Band gap
- gallium(II) telluride (GaTe): 1.66 eV
- ZnCd4Te5: 1.64 eV
- PbBi0.4Sb1.6Te4: 0.16 eV
- Sn3Th: 0 eV
- AlTh2: 0 eV
- Ru2Th: 0 eV